AgBiSe2 is a semiconductor whose band gap is about 0.6 eV. For HfSe3, Eg = 1.02 eV. The band gap is 1.95 eV in RbPAuSe3, against 0.5 eV in CuCrSnSe4. Ho4O4Se3 possesses a band gap of 1.34 eV. Ga2GeSnSe6 is a semiconductor with a band gap of 1.98 eV.